When Pr2O3 (P-3m1, 298.15 K) is measured, the heat capacity is 117 J/(mol K).
When BaSiO3 (P212121, 298 K) is measured, the heat capacity is 90 J/(mol K).
Researchers measured V2O3 (R-3c, 298.15 K) and found that its heat capacity is 103 J/(mol K).
When C3H7NO2 (P-1, 300 K) is measured, the heat capacity is 156 J/(mol K).
When K2CO3 (P21/c, 298.15 K) is measured, the heat capacity is 114 J/(mol K).
When Na2NpO4 (Pbam, 298.15 K) is measured, the heat capacity is 152 J/(mol K).
When Y (P63/mmc, 298.15 K) is measured, the heat capacity is 26 J/(mol K).
Researchers measured Y1.96Er0.02Zr0.02O3 (Ia-3, doped, cubic yttria (bixbyite), 300 K) and found that its heat capacity is 102 J/(mol K).
When C5H12O4 (I-4, 298.98 K) is measured, the heat capacity is 188 J/(mol K).
Researchers measured SiO2 (C2/c, powder, 298.15 K) and found that its heat capacity is 45 J/(mol K).
Researchers measured NaBO2 (R-3c, 298.15 K) and found that its heat capacity is 66 J/(mol K).